Measured properties

In0.42Sn0.424Pd3.156 (I4/mmm) | experimental | unit cell a = 4.083 Å, c = 7.487 Å
LaFe2AsN (Cmcm, powder, 300 K) | experimental | unit cell a = 3.799 Å, b = 11.115 Å, c = 7.187 Å